| Compound | Eg (eV) |
|---|---|
| silver metaperiodate (AgIO4) | 1.69 |
| cesium germanium iodide (CsGeI3) | 1.6 |
| Tl4PbI6 | 2.35 |
| C22H18NPCuI | 2.3 |
| TeI (α) | 1.32 |
| ditellurium iodide (Te2I) | 0.69 |
| Cu7GeSe5I | 1.37 |
| lanthanum oxyiodide (LaOI) | 4.82 |
| SnSe0.67S0.3I0.03 | 0.97 |
| HgI2 (tetragonal) | 2.13 |